| Crystal | E_g (eV) |
|---|---|
| Ag6PS5Cl | 2.01 |
| K2Ag2SnSe4 | 1.8 |
| AgNb0.35Ta0.65O3 | 3.0 |
| AgIn5Se8 | 1.1 |
| Ag6Ge10P12 | 0.76 |
| Ag2BaSiS4 | 2.2 |